Zr is a metallic conductor, and has no band gap.

Ti0.75Zr0.25 has a band gap of 0 eV. It is a metal.